Laboratory data

Experiments find that ZrSnS3 (Pnma, 5 K) has a highest zone-centre phonon of 331.5 cm⁻¹.
Experiment gives AgTe4Au (P2/c, 300 K) a highest zone-centre phonon of 158 cm⁻¹.
Experiments find that MoSi2 (I4/mmm) has a highest zone-centre phonon of 440 cm⁻¹.
Experiment gives CuH4Pb2(ClO2)2 (P4mm) a highest zone-centre phonon of 3525 cm⁻¹.
Experiments find that Sr2TiO4 (I4/mmm, powder) has a highest zone-centre phonon of 578 cm⁻¹.
Experiment gives ZrS3 (P21/m) a highest zone-centre phonon of 525 cm⁻¹.
Experiment gives Hf0.994Zr0.006SiO4 (I41/amd) a highest zone-centre phonon of 1021 cm⁻¹.
Experiment gives RbMnF3 (Pm-3m) a highest zone-centre phonon of 379.3 cm⁻¹.